formula, source, unit cell
"PrLuSe3 (Cmcm, 193 K)", lab-measured, "a = 4.01 Å, b = 13 Å, c = 9.87 Å"
"ZrNiSn (F-43m, half-Heusler, 300 K)", lab-measured, a = 6.1 Å